PrZnAsO
Band gap: 1.9 eV

Lu0.5Pr0.5VO4
Band gap: 3.21 eV

PrRu4As12
Band gap: 0 eV

Pr2TeO2
Band gap: 2.6 eV

PrO2
Band gap: 2.0 eV

UPt4Au
Band gap: 0 eV